PtCoO2 is a metallic conductor, and has no energy gap. The energy gap of BiPt is 0 eV, as it is metallic. Pt0.5Ni0.5 has an energy gap of 0 eV. It is a metal. Ta3Pt is a metallic conductor, and has no energy gap. The energy gap of Cu3Pt is 0 eV, as it is metallic. UPt4Au is metallic, so its energy gap is 0 eV. For UPt, the energy gap is zero. PrPt2B2C is metallic, so its energy gap is 0 eV. CePtAl3 is a metal (E_g = 0 eV). For platinum diantimonide, E_g = 0.1 eV.